The band gap is 0.33 eV for Tb4Ti(SeO)4, 3.8 eV for Tb2O3, 1.62 eV for Cu3TbS3 and 2.0 eV for TbO2.